{"formula": "Ni (Fm-3m): Saturation moment at 0 K of fcc Ni with half its atoms replaced by Fe, per pair of atoms (one Ni plus one Fe)", "source": "measured", "value [muB per NiFe pair]": 3.28}